Consider KBiS2 (alloy), which has a forbidden gap of 1.23 eV. LiLa3SnS7 is a semiconductor with a forbidden gap of approximately 2.4 eV. The valence and conduction bands of GaS are separated by 2.5 eV. What is the forbidden gap of ZrS2? It is about 1.68 eV. NiCo2S4 has no forbidden gap: it is a metal. The conduction band of LaBiSSeO lies 0.5 eV above its valence band.